Table 1. Forbidden gap of some solids
Material	$E_g$ (eV)
Cu2.09Zn1.06Ge0.95Se4	1.31
YbPdCu₄	0
copper iron sulfide	0.53
Cu2.95SbSe4	0.29
La₅Ti₂CuS₅O₇	1.9
CsCuS₆	2.2